## GeSb4Te7 (P-3m1, trigonal layered 147 phase, calorimetric)
Experimental results
Debye temperature: 187.5 K

## Fe0.2Co0.2Ni0.2Rh0.2Ir0.2Zr2 (I4/mcm, calorimetric)
Experimental results
Debye temperature: 235 K

## Bi2Pd (I4/mmm, calorimetric)
Experimental results
Debye temperature: 136 K

## Ta0.5V0.5 (Im-3m, calorimetric)
Experimental results
Debye temperature: 273 K

## BaMn2As2 (I4/mmm, tetragonal ThCr2Si2-type, calorimetric)
Experimental results
Debye temperature: 246 K

## Tl (P63/mmc)
Experimental results
Debye temperature: 78.5 K

## SiO2 (C2/c, elastic)
Experimental results
Debye temperature: 676 K

## LaIr2B2 (Fddd, ceramic, calorimetric)
Experimental results
Debye temperature: 274 K

## LaNi5 (P6/mmm, polycrystal, elastic, 3 K)
Experimental results
Debye temperature: 375 K

## Fe3Si (Fm-3m, elastic)
Experimental results
Debye temperature: 501 K

## Nb3CrS6 (P6322, calorimetric)
Experimental results
Debye temperature: 419 K

## CaIr0.5Pt0.5O3 (Cmcm, calorimetric)
Experimental results
Debye temperature: 385 K

## Cu2.91Ag0.09SbSe4 (I-42m, 97.8% dense, elastic, 295 K)
Experimental results
Debye temperature: 231 K

## Cr (Im-3m)
Experimental results
Debye temperature: 606 K

## NbSi2 (P6422, elastic)
Experimental results
Debye temperature: 688 K

## MgAl2O4 (Fd-3m, elastic)
Experimental results
Debye temperature: 879 K